Some typical values of the band gap are 0.42 eV for RuGa₂, 0.11 eV for Li₂RuO₃, 0 eV for B₂Ru₃Th, 0 eV for LaRu₂Si₂, 0.25 eV for RuTe₂ and 0.1 eV for CeRu₄As₁₂.